Some typical values of the gap are 1.71 eV for SnS1.25Se0.75, 3.9 eV for Li2ZnSiS4, 3.61 eV for Li2In2SiS6, 2.15 eV for CsCuTeS3, 2.08 eV for C18H10Cl2O2S2, 0 eV for NiNb3S6, 2.09 eV for Ag7PbP3S12, 2.12 eV for Nd4InSbS9, 3.44 eV for InPS4 and 0.36 eV for Bi1.1Sb0.9Te2S.